Another example is RuAs2, with a bandgap of approximately 0.8 eV. As2O3 (Eg = 4.0 eV) is a wide-gap material. In3As2P possesses a bandgap of approximately 0.7 eV. The bandgap of Ba2Ti2Fe2As4O is 0 eV, as it is metallic. It takes 1.5 eV to lift an electron across the bandgap of Ca6As1.01Sb0.99N2. BaCr2As2 is metallic, so its bandgap is 0 eV. SrNi2As2 is a metal, with no bandgap. BaPd2As2 has no bandgap: it is a metal. Take the bandgap of RuPAs to be 0.8 eV. With a bandgap of around 0.23 eV, Cd3As1.32P0.68 is a narrow-gap material.